Values from experiment

composition, source, value [dimensionless (relative volume change per unit atomic fraction of Al)]
"Cu (Fm-3m): Volume size factor of Al dissolved in fcc Cu, (1/V)(dV/dx) = (3/a)(da/dx) in the dilute limit, x being the atomic fraction of Al; positive means the lattice expands (0.2% in volume per at.% Al)", lab-measured, 0.2